It takes around 2.2 eV to lift an electron across the bandgap of mercury oxide.

In0.8Ga1.2HgSe4 is a semiconductor with a bandgap of approximately 1.89 eV.